Eg(Ca2BN2Cl) = 3.99 eV. For Gd3WO6Cl3, the band gap is around 3.65 eV.